formula	unit cell (measured)
Ba2LaRuO6 (P21/c)	15.70 Å³ per atom
Li2CuO2 (Immm)	a = 2.863 Å, b = 3.662 Å, c = 9.393 Å, 9.85 Å³ per atom